Take the band gap of CuPS3 to be 2.2 eV. For KSrPS4, E_g = 3.92 eV. For BaS, the band gap is 3.8 eV. It takes approximately 2.75 eV to lift an electron across the band gap of Cd4SiS6. What is the band gap of Cu(NCS)2? It is 1.3 eV. SnS1.2Se0.8 is characterized by a band gap of about 1.71 eV.